Table 9. Band gap of some solids
Material	E_g (eV)
K0.5Bi0.5TiO3	3.01
BiGdO3	2.25
HgBi2S4	1.41
Bi12TiO20	3.1
Bi1.5Sb0.5Te1.7Se1.3	0.24
BiSnSbO6	2.83